| Compound | E_g (eV) |
|---|---|
| Cu2CdGeS2.4Se1.6 | 1.75 |
| EuPt4Ge12 | 0 |